Nb5Se4 has no band gap: it is a metal.

CuBi(PSe3)2 is known to have a band gap of 1.2 eV.